## TbFe4Cu3O12 (Im-3, 100 K)
Lab-measured results
unit cell: a = 7.367 Å, 10.00 Å³ per atom

## C6H7O4NICl (P-1, 298 K)
Lab-measured results
unit cell: 11.91 Å³ per atom

## K4CoMo4O15 (P-3, 298 K)
Lab-measured results
unit cell: a = 10.292 Å, c = 8.127 Å, 15.53 Å³ per atom

## K4BeAs2 (R-3m)
Lab-measured results
unit cell: a = 5.681 Å, c = 25.8 Å

## C5H2N2S2 (P21/c, 291 K)
Lab-measured results
unit cell: 13.06 Å³ per atom

## GdMnB4 (Pbam)
Lab-measured results
unit cell: a = 5.944 Å, b = 11.51 Å, c = 3.464 Å, 9.87 Å³ per atom

## K3Nb2S11 (C2/c, 200 K)
Lab-measured results
unit cell: a = 35.634 Å, b = 7.845 Å, c = 12.15 Å

## AsS2NF6 (C2/m, 293 K)
Lab-measured results
unit cell: a = 9.554 Å, b = 6.597 Å, c = 5.302 Å

## Sm0.8Y0.2MnSi (P4/nmm)
Lab-measured results
unit cell: a = 4.033 Å, c = 7.133 Å

## C4H5O3N (P21/c, 293 K)
Lab-measured results
unit cell: 9.33 Å³ per atom

## Pr7BP2O17 (P21/c, 293 K)
Lab-measured results
unit cell: 13.92 Å³ per atom

## Nd7S6Cl9 (P2/c)
Lab-measured results
unit cell: 25.11 Å³ per atom